Table 6. Forbidden gap of some solids
Material	E_g (eV)
Cu2ZnSiS4	3.04
Cu0.75Ag0.2InTe2	0.93
Cu2NiSnSe4	1.1
Eu2CuO4	1.7
EuCu5	0
CuWO4	2.3
BaCu13	0
Cu2CdGeS1.6Se2.4	1.61
CuNb3O8	1.3
SrCu2O2	3.3